Laboratory data

- In0.11Ga0.89As (F-43m): unit cell (experimental) a = 5.7 Å
- Sr2YbRuO6 (P21/c, ceramic, monoclinic double perovskite, P21/n setting): unit cell (experimental) a = 5.723 Å, b = 5.719 Å, c = 8.09 Å